LaS0.254Se0.746F possesses an energy gap of 2.28 eV.

Tl₂HgGeSe₄ possesses an energy gap of 1.28 eV.

How wide is the energy gap in BaTiSe₃? It's about 0.2 eV.

With an energy gap of 1.83 eV, Rb₂Ag₂GeSe₄ is a semiconductor.

Tl₂In₂SeS₃ possesses an energy gap of 2.19 eV.

Rb₂Cd(SeO₃)₂ has a wider energy gap (4.75 eV) than MoSe₂ (1.1 eV).

E_g(MgSrSnSe₄) = 1.8 eV.

CsCu₅Se₃ and Cs4HgSe4HO0.5 have energy gaps of 1.4 and 1.7 eV, respectively.